CsMg0.25W1.75O6
Gap: 3.5 eV

Mg3Pb3TeP2O14
Gap: 4.96 eV

magnesium germanium phosphide
Gap: 2.0 eV

Mg2Ge0.4Si0.6
Gap: 0.75 eV